NdHfO2N is a wide-gap material whose energy gap is around 3.4 eV. Nb2N is a metal, with no energy gap.